Table 4. Band-gap energy of some solids
Material	$E_g$ (eV)
CdLa2O2Se2	3.3
Cu1.93Zn0.98Si1.03Se4	2.22